Band gap
- AgCl: 3.2 eV
- Pr3WO6Cl3: 3.34 eV
- Cd2P3Cl: 1.87 eV
- SnCl2: 3.9 eV